{"formula": "Mn(BiTe2)2 (R-3m, film, 3 layers): Néel temperature of a three-septuple-layer MnBi2Te4 flake, uncompensated A-type antiferromagnetic order (24.5 K for a 25-layer flake)", "source": "experimental", "value [K]": 22.1}
{"formula": "Ta2NiO6 (P42/mnm): Exchange constant J/kB between neighbouring Ni spins (S = 1) along the <110> Ni-O-O-Ni chains of NiTa2O6; negative means antiparallel spins are lower in energy", "source": "experimental", "value [K]": -19.41}
{"formula": "BaTiO3 (R3m, powder): Ferroelectric Curie temperature (tetragonal to cubic paraelectric) with 5% of Ti replaced by Hf (x = 0.05), down from 385 K without Hf", "source": "experimental", "value [K]": 380}
{"formula": "KTaO3 (Pm-3m, film, 9.3 nm): Ferroelectric ordering temperature below which KTaO3 held at 2.1% in-plane compressive strain on SrTiO3(001) is in the polar tetragonal P4mm phase (unstrained KTaO3 stays cubic Pm-3m and paraelectric)", "source": "experimental", "value [K]": 475}
{"formula": "PbS (Fm-3m): Measured maximum temperature of the miscibility gap in rock-salt PbS1-xTex: below it the solid solution unmixes into PbS-rich and PbTe-rich phases (positive mixing energy)", "source": "experimental", "value [K]": 1070}
{"formula": "Eu(AlGa)2 (I4/mmm): Néel temperature (antiferromagnetic order of Eu) with Ga on about 34% of the Al (4d) sites, EuGa2.68Al1.32; lowered from 19.0 K in ordered EuGa2Al2", "source": "experimental", "value [K]": 15.4}
{"formula": "MnGeO3 (C2/c, powder): Néel temperature of monoclinic (C2/c) MnGeO3, below which the Mn spins order as a collinear antiferromagnet (k = 0, magnetic group C2'/c, antiparallel within and between the M1 chains)", "source": "experimental", "value [K]": 35.1}
{"formula": "Sr2Cr3(AsO)2 (I4/mmm, powder): Néel temperature of the Cr in the Cr2As2 layers, below which they have checkerboard antiferromagnetic order within a layer, parallel between layers", "source": "experimental", "value [K]": 600}
{"formula": "PbF2 (Pnma): Temperature up to which orthorhombic Pnma PbF2 persists at ambient pressure; on heating above it the crystal changes to the cubic fluorite phase", "source": "experimental", "value [K]": 610}
{"formula": "CrGeTe3 (R-3, film): Rise of the ferromagnetic Curie temperature (± 0.6 K; strained minus unstrained) on adding 0.026% in-plane tensile strain to a suspended membrane by electrostatic force", "source": "experimental", "value [K]": 2.5}
{"formula": "Co (P63/mmc): Approximate temperature at which hcp Co containing 0.85 at.% Fe changes martensitically to double-hcp (ABAC) stacking order on heating", "source": "experimental", "value [K]": 590}
{"formula": "Hf (P63/mmc): Temperature of the hcp (alpha) to bcc (beta) transition at ambient pressure in Hf with 50% of its atoms replaced by Ti (uncertainty 31 K)", "source": "experimental", "value [K]": 1203}
{"formula": "VPt3 (I4/mmm): Curie temperature of VPt3 ordered in the TiAl3 (D022) structure: weakly ferromagnetic below it and Curie-Weiss paramagnetic above it; approximate value", "source": "experimental", "value [K]": 210}
{"formula": "SrO (Fm-3m): Critical (consolute) temperature of the solid-state miscibility gap of rock-salt CaxSr1-xO, at Ca fraction x = 0.53; below it the solid solution unmixes into Sr-rich and Ca-rich phases (uncertainty 3 K)", "source": "experimental", "value [K]": 1173}
{"formula": "V2O3 (R-3c): Neel temperature of stoichiometric V2O3 at ambient pressure: first-order transition between the paramagnetic corundum metal and the monoclinic antiferromagnetic insulator, whose order has hexagonal wave vector (1/2,1/2,0)", "source": "experimental", "value [K]": 170}
{"formula": "AgCl (Fm-3m): Coherent critical temperature for unmixing of rock-salt Ag(1-x)Na(x)Cl into AgCl-rich and NaCl-rich regions on a common, coherently strained lattice (top of the coherent miscibility gap). It lies 24 K below the upper critical temperature of the ordinary, incoherent binodal", "source": "experimental", "value [K]": 447}